Values from experiment

Q: What unit cell has been measured for RbNbO3 (Amm2, powder, orthorhombic perovskite)?
A: b = 5.822 Å, c = 5.864 Å.

Task: give the experimental result for SiC (P3m1).
Answer: unit cell a = 3.078 Å, c = 90.65 Å, 10.33 Å³ per atom